{"formula": "FeSe2 (Pnnm): Lattice constant b (Pnnm) under 46 GPa at room temperature (5.787 A at ambient pressure)", "source": "experimental", "value [A]": 5.391}
{"formula": "ZnSe (P63mc): Hexagonal lattice constant a of ZnSe in the wurtzite form, before any change to zinc blende (the value itself, not a difference)", "source": "experimental", "value [A]": 4.003}
{"formula": "K (Im-3m): Cubic lattice constant of bcc K under a pressure of 10 GPa (uniform compression, not biaxial strain), down from 5.328 A at zero pressure", "source": "experimental", "value [A]": 4.182}
{"formula": "FeSe (P4/nmm, nanostructure): Room-temperature lattice constant a of FeSe in the hexagonal NiAs-type P63/mmc form instead of the tetragonal one, made by ball milling", "source": "experimental", "value [A]": 3.6503}
{"formula": "Y (Im-3m, powder, 300 K): Lattice constant a (the long, layer-stacking axis) of the Fddd phase of yttrium (oF16, 16 atoms per cell), measured under 138 GPa at 300 K", "source": "experimental", "value [A]": 16.911}
{"formula": "GaAs (F-43m, film): Ga-Sb nearest-neighbour bond length in GaAs with half of the As replaced by Sb (single-phase GaAs0.5Sb0.5), contracted from 2.640 A in pure GaSb", "source": "experimental", "value [A]": 2.619}
{"formula": "TaSe2 (R3m, powder, 3 K): In-plane length a of the tripled charge-density-wave cell of trigonal-prismatic 2H TaSe2 at 3 K; the value itself, 3.4325 A per basic cell, against a = 3.43103 A for 3R (R3m) at 3 K in the same study, so nearly unchanged from 3R to 2H", "source": "experimental", "value [A]": 10.298}
{"formula": "C22H14 (P-1, powder): Lattice constant b (longer axis in the herringbone layer) of pentacene at 1.99 GPa hydrostatic pressure, down from 7.813 A at ambient pressure", "source": "experimental", "value [A]": 7.383}
{"formula": "AlB2 (P6/mmm, powder, 16 K): Spacing along [0001] between an Al plane and the neighbouring boron plane at 16 K in the AlB2/MgB2 superlattice with one Al plane alternating with one Mg plane (n = 1, ordered MgAlB4); the boron planes lie nearer Al than Mg", "source": "experimental", "value [A]": 1.62}
{"formula": "Si (Fd-3m): Sb-Si nearest-neighbour bond length around dilute substitutional Sb in Si, at 70 ppm Sb (longer than the host Si-Si bond of 2.35 A)", "source": "experimental", "value [A]": 2.53}
{"formula": "GaSb (F-43m, film): Ga-As bond length with half of the Sb in GaSb replaced by As (single-phase GaAs0.5Sb0.5), stretched from 2.447 Å in pure GaAs", "source": "experimental", "value [A]": 2.469}
{"formula": "BeO (P63mc, powder, 2373 K): Lattice constant c of tetragonal P42/mnm (beta) BeO, four formula units per cell, at 2100 °C, after the transition from wurtzite", "source": "experimental", "value [A]": 2.74}